[experimental] NH7CuC5O5S (P212121, 293 K): unit cell = a = 5.74 Å, b = 7.73 Å, c = 17.87 Å, 9.9 Å³ per atom
[experimental] Mg0.6Fe0.4O (Fm-3m, rocksalt, 290 K): unit cell = a = 4.26 Å
[experimental] C4H12CuN2O4 (P21/c, 295 K): unit cell = a = 5.45 Å, b = 10.22 Å, c = 7.52 Å
[experimental] In0.86939Pb0.13061 (I4/mmm, 78 K): unit cell = c = 5.03 Å
[experimental] SrAl2O4 (P21, powder, 298 K): unit cell = a = 8.44 Å, b = 8.82 Å, c = 5.16 Å
[experimental] MnClO3 (Cmc21): unit cell = a = 7.15 Å, b = 10.08 Å, c = 5.01 Å
[experimental] C24H12Cl4N4O2S8 (P-1, 293.1 K): unit cell = a = 3.76 Å, b = 12.24 Å, c = 15.8 Å
[experimental] BaLaCoSbO6 (I4/m, 300 K): unit cell = a = 5.71 Å, c = 8.06 Å